HgGa₂S₄ (E_g = 2.84 eV) is a semiconductor. (K₃I)SmB₁₂(GaS₄)₃ has a 2.35 eV band gap. TlGaS₂'s band gap is about 2.45 eV. AuGa is a metallic conductor, and has no band gap. Ga1.4In0.6O3's band gap is 3.98 eV. For Ga0.51In0.49P, the band gap is 1.9 eV. ZnGaTe₂ is a semiconductor. Its band gap is approximately 1.2 eV. The valence and conduction bands of ZnGa₂Se₄ are separated by about 2.2 eV. CdGa₂S₄ has a band gap of 3.44 eV. Sr₂GaSbO₆ exhibits a band gap of 3.83 eV.